| Crystal | Gap (eV) |
|---|---|
| Ba2BiInS5 | 1.55 |
| CuInS2 | 1.53 |
| InTlSnS4 | 1.8 |
| Pt3In2 | 0 |
| InI3 (P21/c) | 2.71 |
| EuPdIn | 0 |